| composition | unit cell, measured |
|---|---|
| Zn0.95Na0.05O (P63mc, film) | a = 3.24 Å, c = 5.19 Å |
| RbCu4S3 (P4/mmm) | a = 3.92 Å, c = 9.41 Å |
| CoH12C4O9 (C2/c, 166 K) | 8.8 Å³ per atom |
| PrPtMg (P-62m) | a = 7.52 Å, c = 4.13 Å |
| TlInTe2 (I4/mcm) | a = 8.49 Å, c = 7.18 Å, 32.4 Å³ per atom |
| KTb2CuS4 (Cmcm, 153 K) | a = 3.97 Å, b = 13.42 Å, c = 13.71 Å |
| TbB4 (P4/mbm) | a = 7.12 Å, c = 4.04 Å, 10.2 Å³ per atom |
| CaCO3 (R-3c) | a = 4.99 Å, c = 17.06 Å, 12.3 Å³ per atom |
| CsUGaP2O10 (P-1, 193 K) | 17.0 Å³ per atom |
| PdO (P42/mmc) | a = 3.04 Å, c = 5.34 Å |
| CePd2B2C (I4/mmm) | a = 3.91 Å, c = 10.28 Å |
| La3CI5 (P-1) | a = 7.96 Å |
| ZnP2PbO7 (P21/c) | 12.4 Å³ per atom |
| ZnFe1.98La0.02O4 (Fd-3m, doped, cubic spinel) | a = 8.44 Å |
| Mo3.06Ir0.94 (Pm-3n, 10 K) | a = 4.96 Å |
| Pu2Co (P-62m) | a = 7.9 Å, c = 3.55 Å |